In the laboratory, Co2TiGa (Fm-3m, powder, 298 K) shows a formation enthalpy of -216.8 kJ/mol.
According to lab measurements, (NH4)2SO4 (Pnma) has a formation enthalpy of -1180 kJ/mol.
In the laboratory, C5H5NO (P41212, 298.15 K) shows a formation enthalpy of 44.1 kJ/mol.
In the laboratory, AuSn (P63/mmc, 273 K) shows a formation enthalpy of -30.51 kJ/mol.
According to lab measurements, KMgPH12O10 (Pmn21, at 298 K) has a formation enthalpy of -3717 kJ/mol.
According to lab measurements, TiSi2 (Fddd) has a formation enthalpy of -160 kJ/mol.
In the laboratory, CoFe2O4 (Fd-3m, 298 K) shows a formation enthalpy of -1089 kJ/mol.
According to lab measurements, PuH2 (Fm-3m) has a formation enthalpy of -154.8 kJ/mol.